Zn2NBr has a wider band gap (3.28 eV) than ZnCr2Se4 (1.28 eV).

In2O3(ZnO)3 possesses a band gap of 2.6 eV.

It takes about 3.8 eV to lift an electron across the band gap of BaZn(SeO3)2.